The gap in InOOH amounts to 3.7 eV. The gap of Ga0.6In1.4Se3 is 2.09 eV.